Table 2. Band gap of some solids
Material	$E_g$ (eV)
Li2HgSnSe4	1.93
Hg3Te2I2	1.93
Cd0.245Hg0.755Te	0.14
SrHgGeSe4	2.42
Hg2Cl2	3.5
Hg3S2Cl2	2.56
SrHgSnS4	2.72
mercury	0
In1.6Ga0.4HgSe4	1.69
Rb2Hg3Sn2S8	2.4